The conduction band of Ba2MgMoO6 lies 2.7 eV above its valence band.

Cadmium telluromolybdate (CdMoTeO6) has a forbidden gap of about 3.59 eV.

Pentamolybdenum trisilicide is metallic, so its forbidden gap is 0 eV.

NaMo6S8 has a forbidden gap of 0 eV. It is a metal.

Mo5Ge3 is a metal, with no forbidden gap.

PrMo6S8 has no forbidden gap: it is a metal.

LiMo6S8 has no forbidden gap: it is a metal.

MoC0.5 is a metal, with no forbidden gap.

LuMo6S8 is a metal, with no forbidden gap.

Molybdenum diarsenide (MoAs2) has no forbidden gap: it is a metal.